E_g(CdSiAs2) = 1.55 eV.

PtSi is metallic, so its bandgap is 0 eV.

CeNi2Si2 is metallic, so its bandgap is 0 eV.

For Cu1.93Zn0.98Si1.03Se4, the bandgap is approximately 2.22 eV.

It takes 6.6 eV to lift an electron across the bandgap of Lu2SiO5.

Another example is SiHO0.14, with a bandgap of approximately 2.47 eV.